Energy gap
- LaS0.108Se0.892F: 2.23 eV
- sodium fluoride (NaF): 11.5 eV